Table 4. Band gap of some solids
Material	Eg (eV)
titanium oxydifluoride (TiOF₂)	2.97
ScV0.5P0.5O4	3.46
potassium trivanadate	1.91
LiNb0.75Ta0.25O3	4.1
bismuth zirconate (Bi₂Zr₂O₇)	2.27
SrGeOSe₂	3.16
strontium tetraborate (SrB₄O₇)	10.33
Pr₃IrO₇	0.5
bismuth manganite (BiMnO₃)	0.9
U₃F₁₂(H₂O)	3.8